Some typical values of the energy gap are 4.48 eV for BaZn(TeO3)Cl2, 1.36 eV for Li2CoSn3S8, 0 eV for YCo2 and 0 eV for CoBi.